Ba2GaSe4 has a gap of 1.63 eV.

Going from GaP0.5As0.5 to cadmium gallium oxide, the gap rises from 2.03 eV to 3.5 eV.

Mn2Ga has no gap: it is a metal.